The accepted value for the band gap of Cd0.9Be0.1Te is 1.72 eV. The accepted value for the band gap of Cd0.9482Zn0.0518Te is 1.54 eV. Consider GaSe0.7Te0.3, which has a band gap of around 1.79 eV. Take the band gap of Cd0.9716Zn0.0284Te to be 1.53 eV. $E_g$(Li2TeS3) = 1.95 eV. In2Mo6Te6 is a metal, with no band gap. The accepted value for the band gap of K2TeI6 is about 1.38 eV. The band gap in Mo0.91W0.09Te2 amounts to around 0.98 eV. The band gap of Pd3Te is 0 eV, as it is metallic. TaTe2 is a metallic conductor, and has no band gap.